CeIrSn
Energy gap: 0 eV

Ir2Sc
Energy gap: 0 eV

Bi2Ir
Energy gap: 0 eV

Sr3Ir4Sn13
Energy gap: 0 eV